Measured properties

- Nb (Im-3m, film): Increase of the bcc lattice constant of Nb per atomic percent of dissolved Pb, from a linear fit over 0 to 15 at.% Pb with intercept 0.3305 nm (positive means expansion): value (experimental) 2 10^-4 nm per at.% Pb